How wide is the bandgap in Sn2S3? It's around 1.1 eV. Nb6Sn5 is a metallic conductor, and has no bandgap. Cu3NaSn2O6 (Eg = 2.2 eV) is a semiconductor. Another example is Li4SnS4, with a bandgap of 3.54 eV. The bandgap of YbCdSn is 0 eV, as it is metallic. How wide is the bandgap in SrHgSnS4? It's approximately 2.72 eV.